According to lab measurements, TaFe2 (P63/mmc, polycrystal, load 0.045 N) has a nanoindentation hardness of 17.6 GPa.
According to lab measurements, SrTiO3 (Pm-3m, (001) face) has a nanoindentation hardness of 9.5 GPa.
According to lab measurements, Ti0.36Ta0.43V0.21C (Fm-3m, load 0.006 N) has a nanoindentation hardness of 32 GPa.
According to lab measurements, Ca2SiO4 (P21/c) has a nanoindentation hardness of 8 GPa.
According to lab measurements, Ba(FeAs)2 (I4/mmm, (001) face) has a nanoindentation hardness of 3.4 GPa.
In the laboratory, HfNbTaTiVC5 (Fm-3m, load 0.05 N, 300 K) shows a nanoindentation hardness of 29 GPa.
In the laboratory, Ti0.25Al0.75N (P63mc) shows a nanoindentation hardness of 22.9 GPa.
According to lab measurements, Zr2Ni (I4/mcm, polycrystal) has a nanoindentation hardness of 5.56 GPa.
In the laboratory, ZrN (Fm-3m, film) shows a nanoindentation hardness of 22.7 GPa.
In the laboratory, Ta0.95Al0.05B1.97 (P6/mmm, film) shows a nanoindentation hardness of 37.6 GPa.
In the laboratory, Ta0.80Al0.20B2.29 (P6/mmm, film) shows a nanoindentation hardness of 34 GPa.
According to lab measurements, Ta0.53V0.47C (Fm-3m, load 0.006 N) has a nanoindentation hardness of 33.5 GPa.
In the laboratory, Ca2AlFeO5 (Ima2) shows a nanoindentation hardness of 9.5 GPa.
According to lab measurements, Ti0.49V0.51C (Fm-3m, load 0.006 N) has a nanoindentation hardness of 33.1 GPa.
In the laboratory, Y2O3 (Ia-3, polycrystal, 99.99% dense) shows a nanoindentation hardness of 10.7 GPa.
In the laboratory, Cu6Sn5 (C2/c, polycrystal, load 0.0025 N) shows a nanoindentation hardness of 7.25 GPa.